For PtTe, the band gap is zero. AuIn5Te8 (Eg = 0.77 eV) is a semiconductor. The accepted value for the band gap of GeTe is around 0.7 eV. The band gap of In4Te3 is around 0.48 eV. Going from ZrTe5 to Cd0.245Hg0.755Te, the band gap rises from 0.07 eV to 0.14 eV. CaTe's band gap is around 4.1 eV. Rb2TeI6 has a band gap of 1.43 eV. Ag2SnTe3 exhibits a band gap of 0.08 eV. Bi3Te is metallic, so its band gap is 0 eV.